The band gap is 2.28 eV for CdIn₂S₄, 2.05 eV for AgIn0.95Sn0.05O2, 1.89 eV for In0.8Ga1.2HgSe4 and 1.9 eV for InS.